CuCd2InSe4
Band-gap energy: 1.05 eV

Fe2SiSe4
Band-gap energy: 0.66 eV

Ba2As1.25Bi0.75Se5
Band-gap energy: 1.37 eV

CsCdDySe3
Band-gap energy: 2.57 eV

CsCdCeSe3
Band-gap energy: 2.4 eV

Ga0.995B0.005Se
Band-gap energy: 1.96 eV

As2Se3
Band-gap energy: 2.1 eV

Ni3Se4
Band-gap energy: 0 eV

Na4SnSe4
Band-gap energy: 2.17 eV

Dy4O4Se3
Band-gap energy: 1.32 eV